Some typical values of the band gap are 2.3 eV for cupric tungstate, 0 eV for W5SiB2, 0 eV for W3P, 0 eV for RuW, 0 eV for tungsten hemiboride, 4.03 eV for lithium ditungstate, 9.3 eV for xenon, 0 eV for yttrium tetraboride (YB4), 0 eV for yttrium monobismuthide (YBi) and 1.28 eV for Y4O4Se2.83.